The band gap is 4.46 eV for Ga₄B₂O₉, 0 eV for Fe₅SiB₂, 0 eV for CeCrB₄, 7.56 eV for lithium metaborate (LiBO₂), 2.0 eV for BC₂N, 4.27 eV for Cd₁₂Ge₁₇B₈O₅₈, 0 eV for cobalt monoboride, 4.0 eV for copper(II) metaborate, 2.0 eV for triboron silicide (SiB₃) and 0 eV for hafnium monoboride (HfB).